The bandgap is 1.55 eV for Cd0.9432Zn0.0568Te, 0.7 eV for BiTeCl, 0.6 eV for YCuTe2 and 1.3 eV for MnTe.